Table 3. Bandgap of some solids
Material	Eg (eV)
Rb₄CuSb₂Cl₁₂	0.9
Sb₄Cl₂O₅	3.4
vanadium(III) oxychloride (VOCl)	2.0
CeClO	3.05
CsPbBr0.9Cl2.1	2.72
Pb₂Pd(SeO₃)₂Cl₂	1.96